Band gap
- Ge0.8Si0.2: 0.86 eV
- osmium sesquisilicide (Os2Si3): 2.3 eV
- EuIr2Si2: 0 eV
- samarium ferrite: 2.06 eV